LaNi₁₂B₆ is a metal (Eg = 0 eV).

Ba₂La₂Zn(WO₆)₂ (Eg = 3.75 eV) is a wide-gap material.

Krypton is known to have a bandgap of 11.61 eV.

What is the bandgap of KAg₃Se₂? It is 1.0 eV.